Copper manganese tin selenide (Cu2MnSnSe4) is characterized by a band gap of around 0.88 eV.

Manganese aluminum boride (Mn2AlB2) is a metallic conductor, and has no band gap.

What is the band gap of Mn2Ga? It has none, as it is a metal.

MnHg has no band gap: it is a metal.

Mn3Ge is metallic, so its band gap is 0 eV.

Consider BaMn2Sb2, which has a band gap of around 0.41 eV.

What is the band gap of Na2MnGe2Se6? It is approximately 1.93 eV.

NiMn has no band gap: it is a metal.

Yb(MnSb)2 is known to have a band gap of 0.4 eV.

E_g(PrMnO3) = 1.0 eV.